The gap is 1.51 eV for ScTlS2, 2.0 eV for La5Cu6.33O4S7, 1.85 eV for Sr2F2Bi0.667S2 and 1.65 eV for Ba3FeS4Cl.